Energy gap
- BiSCl: 1.89 eV
- CuBiSeCl2: 1.33 eV